Reported measurements

CS14 (R-3m) was studied experimentally, and its unit cell equals a = 10.668 Å, c = 11.551 Å, 25.30 Å³ per atom. As measured, BaCdVF7 (C2/c) is found to have a unit cell of a = 13.853 Å, b = 5.4 Å, c = 15.043 Å. As measured, RuB2 (Pmmn, powder, orthorhombic layered, puckered boron honeycomb) is found to have a unit cell of a = 4.645 Å, b = 2.865 Å, c = 4.046 Å. KCuTe (P63/mmc) was studied experimentally, and its unit cell equals c = 9.95 Å. As measured, SrCd2H16Cl6O8 (P-1) is found to have a unit cell of 12.14 Å³ per atom. SmPS4 (I41/acd) was studied experimentally, and its unit cell equals a = 10.79 Å, c = 19.181 Å, 23.26 Å³ per atom. As measured, Mn2VGa (Fm-3m) is found to have a unit cell of a = 6.095 Å, 14.15 Å³ per atom. As measured, TaNi3 (Pmmn) is found to have a unit cell of a = 4.24 Å, b = 5.1 Å, c = 4.52 Å, 12.22 Å³ per atom. As measured, SiNi3Mo2 (P63/mmc) is found to have a unit cell of a = 4.745 Å, c = 7.578 Å. Sm3S4 (I-43d, polycrystal, 295 K) was studied experimentally, and its unit cell equals a = 8.543 Å. As measured, GdB6 (Pm-3m) is found to have a unit cell of a = 4.112 Å, 9.93 Å³ per atom. As measured, Ti0.49W0.51B2 (P6/mmm) is found to have a unit cell of a = 3.034 Å, c = 3.182 Å. As measured, ZnO (Fm-3m, powder, 298 K) is found to have a unit cell of a = 4.275 Å. As measured, TaFe1.6V0.4 (P63/mmc) is found to have a unit cell of a = 4.873 Å, c = 7.944 Å. UH8O8 (C2/c) was studied experimentally, and its unit cell equals 9.79 Å³ per atom. As measured, Sr3MnN3 (P63/m) is found to have a unit cell of a = 7.642 Å.